The bandgap is 4.4 eV in Ba₃Zn₆(TeO₆)(Si₂O₇)₂, against 2.78 eV in Zn0.24Ga0.76N0.76O0.24.

Li₂ZnSiS₄'s bandgap is 3.9 eV.

E_g(K₂ZnS₂) = 3.9 eV.

ZnF₂'s bandgap is about 7.0 eV.

For ZnO, E_g = 3.35 eV.